What is the band gap of Pb₃Th? It has none, as it is a metal.

Cu₂PbSiS₄ is a semiconductor with a band gap of around 1.69 eV.

Nb₃Pb is metallic, so its band gap is 0 eV.

PbVO₃Cl exhibits a band gap of approximately 2.25 eV.

Consider lead tin tetrafluoride, which has a band gap of around 3.5 eV.

How wide is the band gap in PbGeS₃? It's around 2.57 eV.